| Compound | $E_g$ (eV) |
|---|---|
| Pb2Pd(SeO3)2Cl2 | 1.96 |
| KTiAsO5 | 3.29 |
| Zn0.9Ga0.1N0.1O0.9 | 2.82 |
| Li2PdO3 | 2.29 |
| calcium orthostannate (Ca2SnO4) | 5.05 |
| iron(II) chromite | 2.5 |